NaTePO₅ is a wide-gap material with an energy gap of 3.83 eV. Yttrium niobate is characterized by an energy gap of around 4.4 eV. Monostrontium ruthenate has an energy gap of 0 eV. It is a metal. OV₃Zr₃ is a metal (Eg = 0 eV). ScV0.6P0.4O4's energy gap is 3.2 eV. Another example is silver chromate (Ag₂CrO₄), with an energy gap of about 1.8 eV.